The energy gap is 0 eV for CeNi2Si2, 2.22 eV for Cu1.93Zn0.98Si1.03Se4, 0.66 eV for Fe2SiSe4, 3.9 eV for Li2ZnSiS4, 0.85 eV for iron disilicide, 0 eV for LaPt3Si, 0 eV for YIr2Si2, 0 eV for LaRhSi3, 4.5 eV for LaN5Si3 and 0 eV for La2Rh3Si5.